The band gap is 10.59 eV for barium difluoride, 5.0 eV for NaSb₃F₁₀, 5.9 eV for BaTeH₂(OF₂)₂, 3.0 eV for thorium nitride fluoride, 8.2 eV for indium trifluoride (InF₃), 13.7 eV for lithium fluoride, 2.2 eV for LaSeF (P4/nmm), 2.24 eV for Sr₂SnSe₃F₂, 4.43 eV for BiB₂O₄F and 0 eV for PtFe.